Band-gap energy
- La2Sb: 0 eV
- Cu2.95SbSe4: 0.29 eV